Values from experiment

According to lab measurements, SiO2 (P3121, along c, 300 K) has a static permittivity of 4.637.
According to lab measurements, Sr3V2O8 (R-3m, polycrystal) has a static permittivity of 12.2.
In the laboratory, Sr1.02Y2O4.02 (Pnma) shows a static permittivity of 15.41.
In the laboratory, YAlO3 (Pnma, orthorhombic distorted perovskite (Pbnm), along b, 300 K) shows a static permittivity of 14.7.
According to lab measurements, Li3N (P6/mmm, in the basal plane) has a static permittivity of 10.5.
In the laboratory, Al0.7Sc0.3N (P63mc, along c) shows a static permittivity of 13.89.
According to lab measurements, BeAlSiO4(OH) (P21/c, a mean over directions, by parallel-plate capacitance, on a single crystal) has a static permittivity of 6.64.
According to lab measurements, BN (P63/mmc, hexagonal (hBN), in the basal plane) has a static permittivity of 6.96.
According to lab measurements, Se (P3221, along c) has a static permittivity of 12.7.
According to lab measurements, Fe2SiO4 (Pnma, along a) has a static permittivity of 8.92.
In the laboratory, LaTaO4 (P21/c, ceramic, monoclinic P21/c, 300 K) shows a static permittivity of 21.2.
According to lab measurements, GeS (Pnma, along c) has a static permittivity of 25.1.
According to lab measurements, SrIn2O4 (Pnma, polycrystal) has a static permittivity of 11.2.
According to lab measurements, YMnO3 (P63cm, along c) has a static permittivity of 20.
In the laboratory, NaNiF3 (Pnma, along b, 295 K) shows a static permittivity of 7.9.
According to lab measurements, LaGaO3 (Pnma, by microwave measurement, on a polycrystal) has a static permittivity of 27.
In the laboratory, Bi(BO2)3 (C2, along b) shows a static permittivity of 8.02.
According to lab measurements, MnS (Fm-3m, powder) has a static permittivity of 20.
In the laboratory, KCoF3 (Pm-3m) shows a static permittivity of 7.04.
According to lab measurements, NbBi3O7 (Fm-3m) has a static permittivity of 100.
In the laboratory, SrTi2PbO6 (P4mm, 298 K) shows a static permittivity of 813.
According to lab measurements, Ca4GdB3O10 (Cm, along a) has a static permittivity of 9.4.
According to lab measurements, Ba2InNbLa0.036O6.054 (Fm-3m) has a static permittivity of 36.
According to lab measurements, TiO2 (I41/amd, along c) has a static permittivity of 22.7.
According to lab measurements, La2O3 (P-3m1, film) has a static permittivity of 27.
In the laboratory, BN (P63/mmc, hexagonal layered (hBN), along c, 300 K) shows a static permittivity of 3.5.
In the laboratory, PbZr0.2Ti0.8O3 (P4mm, film, tetragonal perovskite, along c) shows a static permittivity of 90.
In the laboratory, Ba0.75Sr0.25TiO3 (P4mm) shows a static permittivity of 1873.
According to lab measurements, BaSr4Nb4O15 (P-3c1, 95% dense) has a static permittivity of 45.
According to lab measurements, Be0.29Mg0.71O (Fm-3m, film) has a static permittivity of 14.2.
According to lab measurements, CoTa2O6 (P42/mnm) has a static permittivity of 29.
According to lab measurements, Ca4GdB3O10 (Cm, along b) has a static permittivity of 14.